Sr₂V₂Se₃O₁₃'s band gap is around 2.96 eV. Take the band gap of Sr1.31Pb0.69GeSe4 to be 1.65 eV. Eu₄O₄Se₃ is known to have a band gap of 1.26 eV. Consider CsPbPSe₄, which has a band gap of 2.08 eV. Na₂GeSe₃ ($E_g$ = 2.6 eV) is a semiconductor. Cs₂FeP₂Se₆ ($E_g$ = 2.02 eV) is a semiconductor. MoSe₂ is a semiconductor with a band gap of 1.1 eV. Bi₂Te₂Se exhibits a band gap of approximately 0.3 eV. Ga2.5As1.5Se1.5 is known to have a band gap of 1.6 eV. The band gap of MnSb₂Se₄ is about 0.31 eV.